E_g(Cu₃TbS₃) = 1.62 eV. The band gap of TbCrO₃ is 3.27 eV. The conduction band of TbV₂BiO₈ lies 2.62 eV above its valence band. TlTaS₃ is known to have a band gap of 0.78 eV. Rb₃Ta₂AsS₁₁ is a semiconductor whose band gap is 2.21 eV. CoTa₂ has no band gap: it is a metal. For CsTaN₂, the band gap is about 2.2 eV. TaTe₂ is a metallic conductor, and has no band gap. The valence and conduction bands of SbTaO₄ are separated by 3.7 eV. MgTa₂O₆ exhibits a band gap of approximately 4.28 eV.